Experimental results

composition & method & bulk modulus [GPa] \\
\hline
CsPbCl3 (Pnma, 3D perovskite) & experiment & 25.4 \\
MnPt(CN)6 (Fm-3m, powder) & experiment & 33 \\
Bi2O3 (P-421c, powder) & experiment & 38 \\
YbP (Fm-3m, powder, 295 K) & experiment & 104 \\
Ta0.6W0.4 (Im-3m, 298 K) & experiment & 237.9 \\
Sm (R-3m) & experiment & 37.8 \\
Ga6Te10Pb (P3121, polycrystal, 98% dense, 298 K) & experiment & 20.6 \\
CaSnO3 (Pnma, powder) & experiment & 166 \\
InCuTe2 (I-42d) & experiment & 45.4 \\
Li2O (Fm-3m, powder, antifluorite (alpha)) & experiment & 75 \\
Cu3N0.98O0.05 (Pm-3m) & experiment & 114 \\
Fe2As (P4/nmm) & experiment & 168.6 \\
Sb2Te3 (R-3m, powder, rhombohedral (phase I)) & experiment & 40.6 \\
C6H9N3O2 (P21, 298 K) & experiment & 11.6 \\
NbO2 (I41/a, distorted rutile (alpha)) & experiment & 236 \\
CoFe2O4 (Fd-3m) & experiment & 185.7 \\
Ge3N4 (Fd-3m, powder) & experiment & 295 \\
TaC0.98 (Fm-3m, 300 K) & experiment & 332 \\
Zr0.88Ce0.12O2 (P42/nmc) & experiment & 151 \\
VO2 (P21/c, monoclinic M1, 300 K) & experiment & 194 \\
LaVO4 (I41/amd, nanostructure) & experiment & 93 \\
EuRhGe3 (I4mm, powder) & experiment & 73 \\
SnO (P4/nmm, powder) & experiment & 35 \\
Nd2Sn2O7 (Fd-3m, polycrystal) & experiment & 199 \\
NaV(SiO3)2 (C2/c) & experiment & 114.7 \\
FeAs (Pnma, powder, orthorhombic MnP-type, 300 K) & experiment & 113.5 \\
PrRu4P12 (Im-3, give or take 12, at room temperature, by x-ray diffraction under pressure, on a powder) & experiment & 207 \\
SnGa6Te10 (P3121, polycrystal, 97% dense, 298 K) & experiment & 21.6 \\
SrGeO3 (Pm-3m, powder) & experiment & 194 \\
ZrV2O7 (Pa-3, powder) & experiment & 17 \\
ZnP2 (P21/c) & experiment & 64.5 \\
In2S3 (I41/amd, powder) & experiment & 63 \\